It takes approximately 3.3 eV to lift an electron across the band gap of Bi0.5Na0.5TiO3.

PRuTi is a metal, with no band gap.

The band gap of Ti is 0 eV, as it is metallic.

Pb0.67La0.22TiO3 possesses a band gap of around 3.26 eV.